Ga0.2In0.8Sb
Bandgap: 0.23 eV

Swarts reagent
Bandgap: 4.3 eV

Nd₄InSbS₉
Bandgap: 2.12 eV

cobalt diantimonide
Bandgap: 0.17 eV

Cu₃SbSe₄
Bandgap: 0.31 eV

Sb₂PbO₆
Bandgap: 3.54 eV